HgGa2S4 is known to have a band gap of 2.84 eV. The conduction band of Rb2Sn2S8 lies about 2.16 eV above its valence band. La4InSbS9 is a semiconductor whose band gap is 2.07 eV. The band gap of CoNi2S4 is 0 eV, as it is metallic. LaS3Y has a band gap of 2.0 eV. How wide is the band gap in HgSb4S8? It's 1.68 eV.